Laboratory data

- Yb2Ge2O7 (Fd-3m, by muon spin relaxation, on a pressed pellet): Néel temperature (measured) 0.57 K
- PrFe2Si2 (I4/mmm, of the Pr moments, from the specific heat, for Pr): Néel temperature (measured) 7.7 K
- Ce3Cd2As6 (C2/m, by specific heat, on a single crystal): Néel temperature (measured) 4 K
- CeSnPd (P-62m, in a phase made at high pressure, by magnetisation and specific heat): Néel temperature (measured) 5 K